## Bi2TeSe2 (R-3m)
Measured results
unit cell: a = 4.22 Å, c = 29.24 Å

## CeClO (P4/nmm)
Measured results
unit cell: a = 4.08 Å, c = 6.83 Å

## C9H7FeO4 (P-1, 150 K)
Measured results
unit cell: 10.2 Å³ per atom

## LaAsO4 (P21/c)
Measured results
unit cell: b = 7.21 Å

## Zn5Se4S (F-43m)
Measured results
unit cell: a = 5.63 Å

## C12H20CoN2O12 (C2/m, 293 K)
Measured results
unit cell: 9.2 Å³ per atom

## Li0.7CoO2 (R-3m)
Measured results
unit cell: a = 2.81 Å, c = 14.28 Å

## C9H9N2O2 (P-1, 150 K)
Measured results
unit cell: 9.1 Å³ per atom

## K2S2O5 (P21/m, 298 K)
Measured results
unit cell: a = 6.92 Å, b = 6.16 Å, c = 7.54 Å

## K2FeH8S2O12 (P21/c, 185 K)
Measured results
unit cell: 11.1 Å³ per atom

## Ag3RuO4 (P4122, 293 K)
Measured results
unit cell: a = 7.01 Å, c = 8.65 Å, 13.3 Å³ per atom

## HgHClO4 (Pbcm, 170 K)
Measured results
unit cell: a = 4.64 Å, b = 11.41 Å, c = 7.2 Å, 13.6 Å³ per atom

## Li6B4O9 (P21/c, 293 K)
Measured results
unit cell: 9.3 Å³ per atom

## MgPSe3 (R-3)
Measured results
unit cell: a = 6.4 Å, c = 20.19 Å

## Ta0.8Hf0.2C (Fm-3m)
Measured results
unit cell: a = 4.48 Å

## C7H2Ag2O6 (C2/c, 296 K)
Measured results
unit cell: 11.2 Å³ per atom

## NdSb (Fm-3m)
Measured results
unit cell: a = 6.33 Å, 31.7 Å³ per atom

## Cd2C6N5H4Cl3 (P212121, 150 K)
Measured results
unit cell: a = 6.94 Å, b = 7.38 Å, c = 21.34 Å, 13.7 Å³ per atom

## LiNbO3 (R-3, powder)
Measured results
unit cell: a = 5.21 Å, c = 14.36 Å

## RbYbSe2 (R-3m, 200 K)
Measured results
unit cell: a = 4.14 Å, c = 23.64 Å

## Nd2Fe2Se2O3 (I4/mmm, powder)
Measured results
unit cell: a = 4.03 Å

## Pr2Co3Ge5 (Ibam, 295 K)
Measured results
unit cell: a = 9.82 Å, b = 11.92 Å, c = 5.86 Å

## ZrV2 (Fd-3m)
Measured results
unit cell: a = 7.45 Å

## MgVCrO4 (Fd-3m)
Measured results
unit cell: a = 8.37 Å